Reported measurements

[experimental] RbAlF4 (Pmmn): unit cell = a = 7.207 Å, b = 7.212 Å, c = 6.24 Å, 13.51 Å³ per atom